[measured] MnBiO3 (C2/c, 4.8 K): Lattice constant b of BiMnO3 in the ferromagnetic state at 4.8 K (5.627 A in the paramagnetic state at 300 K; the difference includes ordinary thermal expansion, and no anomaly was resolved at the Curie point): value = 5.602 A